Cu3TiO4 has a wider band gap (2.15 eV) than Ba(CuSe)2 (1.63 eV). Copper aluminum sulfide (CuAlS2) ($E_g$ = 3.5 eV) is a wide-gap material. The band gap in CuGaS0.5Se1.5 amounts to approximately 1.87 eV. Cu4Al3 is metallic, so its band gap is 0 eV. The conduction band of EuCu2SnSe4 lies 1.55 eV above its valence band.